What is the band gap of FeB? It has none, as it is a metal. For InBO₃, the band gap is about 5.3 eV. BAs possesses a band gap of around 1.82 eV. $E_g$(Zn₄B₆O₁₂Se) = 4.42 eV.